Laboratory data

Yb(SiRh)2 (I4/mmm): Antiferromagnetic ordering (Néel) temperature of YbRh2Si2 with 3% of the Rh replaced by Fe (±10 mK), lowered from 70 mK in the undoped crystal by measurement -> value 50 mK
Nd2Zr2O7 (Fd-3m, powder): Néel temperature of the all-in-all-out antiferromagnetic order in Nd2Zr2O7 powder with no La (x = 0, reference for the La series) by measurement -> value 370 mK